Hg0.85Mn0.15Se
Band gap: 0.41 eV

MnBi
Band gap: 0 eV

Mn15Si26
Band gap: 0.7 eV

MnGeN2
Band gap: 2.5 eV

Zn0.12Mn0.88Ga2Se4
Band gap: 2.65 eV

Mn5Ge3
Band gap: 0 eV

MnTa4S8
Band gap: 0 eV

DyMn2O5
Band gap: 1.78 eV

Ni2MnGa
Band gap: 0 eV

MnAlGe
Band gap: 0 eV